| Compound | Gap (eV) |
|---|---|
| YMnO₃ | 1.28 |
| AgMnO₂ | 1.43 |
| LaOMnAs | 1.07 |
| MnSe | 2.5 |
| LuMnO₃ | 1.1 |
| MnPt | 0 |
| MnO₂ (β) | 0.26 |
| EuMn₂P₂ | 0.68 |
| MnP₄ (C2/c) | 0.28 |
| Mn0.5Cd0.5S | 2.24 |